Consider SrHfO3, which has a bandgap of 6.1 eV. GaHf2 has no bandgap: it is a metal. HfGeTe4 possesses a bandgap of approximately 0.6 eV. Hf3Ge2 has a bandgap of 0 eV. It is a metal. HfNCl has a 3.5 eV bandgap. BaHfN2 has a 2.17 eV bandgap.